Measured properties

composition & method & formation enthalpy [eV/atom] \\
\hline
AuI (P42/ncm, powder, 298.15 K) & experiment & 0 \\